Bi2TeSe2
Energy gap: 0.25 eV

NaAsSe2
Energy gap: 1.87 eV

Hg0.316Cd0.684Se
Energy gap: 1.03 eV

SrSe
Energy gap: 3.81 eV

FeAsSe
Energy gap: 0.6 eV

SnS1.76Se0.24
Energy gap: 1.95 eV